| Crystal | Gap (eV) |
|---|---|
| NdInO3 | 4.13 |
| CdSiO3 | 5.1 |
| NiCr2O4 | 1.8 |
| CsNdTa2O7 | 4.4 |
| InOOH | 3.7 |
| Yb2O3 | 4.9 |
| LaTaON2 | 2.0 |
| SrGa2O4 | 4.7 |
| K0.8Ti1.73Li0.27O4 | 3.79 |
| Gd2SeO2 | 3.6 |